| Crystal | $E_g$ (eV) |
|---|---|
| BaTeO3 (P21/m) | 3.7 |
| Ba2Mg(BO2)6 | 6.97 |
| Ag2BaSiSe4 | 1.83 |
| Ba2SrSc2Cu2S2O5 | 3.12 |